Energy gap
- Na4MgGe2Se6: 2.53 eV
- MgMoO4: 4.97 eV
- Mg2SnS4: 2.05 eV
- MgY2S4: 2.38 eV
- MgAgSb: 0.16 eV
- Mg2Cu: 0 eV
- MgTi2(PO5)2: 3.37 eV
- Ba2Mg(BO2)6: 6.97 eV
- NbMg2: 0 eV
- InMg3: 0 eV